| Material | Band-gap energy (eV) |
|---|---|
| VB | 0 |
| CeCrB4 | 0 |
| Cd12Ge17B8O58 | 4.27 |
| Ba5(BO3)3F | 5.3 |